As measured, H2CN2 (Pbca, at 290 K, by effusion) is found to have a sublimation enthalpy of 75.9 kJ/mol.